Values from experiment

composition & method & value [1e-2 Ta fraction x] \\
\hline
MoSe2 (P63/mmc): Ta fraction x at and above which Mo1-xTaxSe2 conducts like a semimetal, Ta acting as an acceptor; at x = 0.0012 it is still a nondegenerate semiconductor & experiment & 0.56 \\